| compound | unit cell, experimental |
|---|---|
| Ag9Bi2O6 (Cmcm) | a = 10.63 Å, b = 14.229 Å, c = 23.91 Å, 26.59 Å³ per atom |